Potassium calcium fluoride is known to have a band gap of 10.86 eV.

Consider LiSAF, which has a band gap of 10.4 eV.

LaFS0.81Se0.19 is a semiconductor with a band gap of 2.53 eV.

With a band gap of about 3.2 eV, barium copper sulfur fluoride is a wide-gap material.